Table 4. Band gap of some solids
Material	Eg (eV)
RuP4	0.38
Ga0.2In0.8P	1.54
BaNi2P2	0
Na3InP2	1.37